SrCu2Sb2 is a metallic conductor, and has no bandgap. Take the bandgap of NaCu2O2 to be 2.25 eV. BiCuTeO is characterized by a bandgap of 0.4 eV. CuSe2 is metallic, so its bandgap is 0 eV. For Cu2ZnSn0.1Ge0.9S4, E_g = 2.2 eV. Cu2V2O7 is characterized by a bandgap of approximately 2.2 eV. Cu0.68Ag0.3InTe2 (E_g = 0.9 eV) is a semiconductor. With a bandgap of 2.36 eV, Cu0.65Ga0.615Ge0.375S2 is a semiconductor. What is the bandgap of CuIn0.88Ga0.12Se2? It is approximately 1.02 eV. E_g(Sr2ScO3CuSe) = 2.95 eV.